What is the bandgap of Sr2Ti0.6Mn0.4O4? It is 1.8 eV. Mn3Ge has no bandgap: it is a metal. DyMn2O5 has a bandgap of 1.78 eV. MnO2 (β) exhibits a bandgap of about 0.26 eV. Cu2MnAl has no bandgap: it is a metal. CaMnBi2 is a metallic conductor, and has no bandgap. Cs4MnSb2Cl12 has a bandgap of approximately 2.98 eV. BiMn2O5 exhibits a bandgap of approximately 1.2 eV. How wide is the bandgap in MnTe? It's about 1.3 eV. How wide is the bandgap in YMnO3? It's around 1.28 eV.